Some typical values of the energy gap are 0 eV for CuCr2S4, 1.95 eV for Cu2I2Se6, 0.6 eV for YCuTe2, 1.9 eV for CuNb2O6, 0.96 eV for Cu0.88Ag0.1InTe2, 1.97 eV for Cu2WO4, 1.55 eV for CuP2, 1.42 eV for CsCuZrS3, 1.95 eV for Cu2BaSnS4 and 2.36 eV for Cu0.65Ga0.615Ge0.375S2.